Q: What ordered moment has been measured for Mn3Ni20P6 (Fm-3m, powder, for Mn, 4 K)?
A: 4.3 μB.